{"formula": "GaS (P63/mmc, 300 K): Initial (zero-pressure) coefficient dEg/dP of the 2.55 eV indirect gap of bulk GaS under hydrostatic pressure (not biaxial strain) at 300 K; negative means the gap narrows on compression", "source": "lab-measured", "value [1e-6 eV/bar]": -11}